Laboratory data

composition & method & unit cell \\
\hline
FeSO4F (C2/c, powder, 2 K) & experiment & a = 7.365 Å, b = 7.09 Å, c = 7.368 Å \\
C2H4B4N (C2/c, 173 K) & experiment & 10.68 Å³ per atom \\
C2H3O3N3 (P-1, 296 K) & experiment & 10.19 Å³ per atom \\
Ga2TeH4C6SNCl7 (P21/c, 200 K) & experiment & 19.91 Å³ per atom \\
Ag2HgO2 (P43212) & experiment & a = 6.174 Å, c = 8.422 Å, 16.05 Å³ per atom \\
TiNb2Mo (Im-3m) & experiment & a = 3.247 Å \\
Sr3GaN3 (P63/m, 235 K) & experiment & a = 7.584 Å, c = 5.41 Å \\
KPt2S3 (R-3m) & experiment & a = 7.01 Å, c = 19.14 Å, 22.63 Å³ per atom \\
InTe (Fm-3m, cubic rocksalt, 300 K) & experiment & a = 6.18 Å \\
La3Se4Cl (Pnma) & experiment & a = 12.72 Å, b = 8.558 Å, c = 7.95 Å \\
EuFe2P2 (I4/mmm, powder, tetragonal ThCr2Si2 type, 300 K) & experiment & a = 3.815 Å, c = 11.24 Å \\
Ti5Te4 (I4/m) & experiment & a = 10.164 Å, c = 3.772 Å, 21.65 Å³ per atom \\
ZnRh2O4 (Fd-3m, powder) & experiment & a = 8.54 Å \\
Mg2Ga (P-62c) & experiment & a = 7.794 Å, c = 6.893 Å, 20.15 Å³ per atom \\
C11H9NO2 (P-1, 193 K) & experiment & 9.81 Å³ per atom \\
SrCrO4 (P21/c, powder, monazite-type, P21/n setting) & experiment & a = 7.065 Å, b = 7.376 Å, c = 6.741 Å \\